| Material | E_g (eV) |
|---|---|
| Mo0.5Tc0.5 | 0 |
| AgTlTe2 | 0.6 |
| Ca2CdTeO6 | 3.9 |
| ytterbium(II) telluride | 1.8 |